{"formula": "TiO2 (C2/m, powder): Pressure at which bulk TiO2(B) transforms to anatase on compression", "source": "lab-measured", "value [GPa]": 6}
{"formula": "Ag2Se (P212121): Pressure above which Ag2Se (P212121 at ambient pressure, then Pnma) is stable as its second high-pressure form, phase III (assigned to Cmcm in other work), which is metallic by resistivity", "source": "lab-measured", "value [GPa]": 16.5}